According to lab measurements, Al4.4Ti19.1Zr21.9Pd17.9Cu19.8Ni16.9 (Im-3m, bcc solid solution) has a unit cell of a = 3.1 Å.
According to lab measurements, RbN3 (I4/mcm) has a unit cell of a = 6.31 Å.